What is the gap of SrTmCuS3? It is 2.57 eV. Eg(Tm2O3) = 5.4 eV. How wide is the gap in Tl2TeI6? It's 1.47 eV. It takes around 2.3 eV to lift an electron across the gap of Tl2GeS3. TlFeSe2 is known to have a gap of 0.68 eV. AuTl2 is metallic, so its gap is 0 eV.